Energy gap
- BaHgSnS₄: 2.77 eV
- KHgAs: 0.14 eV